The gap in Bi₄MoWO₁₂ amounts to 2.59 eV. Ga₅V₂ has a gap of 0 eV. It is a metal. V₃Re is a metal (Eg = 0 eV). HfV₂ has no gap: it is a metal.